EuO
Band gap: 1.12 eV

LiF
Band gap: 13.7 eV

KSrCO3F
Band gap: 6.36 eV

ZnF2
Band gap: 7.0 eV